Measurements on LiC6 (P6/mmm) yield an elastic constant C33 of 79 GPa.

Measurements on CeRhIn5 (P4/mmm, tetragonal HoCoGa5 type, 300 K) yield an elastic constant C33 of 141.4 GPa.

By experiment, one obtains for Bi2Te3 (R-3m, 280 K) an elastic constant C33 of 47.7 GPa.

By experiment, one obtains for UPt3 (P63/mmc) an elastic constant C33 of 293 GPa.